Experimental results

FeClO (Pmmn, powder, 298.15 K) by measurement -> heat capacity 70.5 J/(mol K)
NaI (Fm-3m, 298.15 K) by measurement -> heat capacity 52.1 J/(mol K)
BaMoO3 (Pm-3m, powder, cubic perovskite, 298 K) by measurement -> heat capacity 103.4 J/(mol K)
ScTa(PbO3)2 (Fm-3m, polycrystal, 300 K) by measurement -> heat capacity 220.9 J/(mol K)
MnO2 (P42/mnm, 298.15 K) by measurement -> heat capacity 54.09 J/(mol K)
CsBr (Pm-3m, 298.15 K) by measurement -> heat capacity 52.9 J/(mol K)
AlAs (F-43m, 300 K) by measurement -> heat capacity 45.8 J/(mol K)
HoPO4 (I41/amd, 298.15 K) by measurement -> heat capacity 102.1 J/(mol K)